How wide is the band gap in BaAl2O4? It's 5.8 eV. Al6Re is a metal, with no band gap.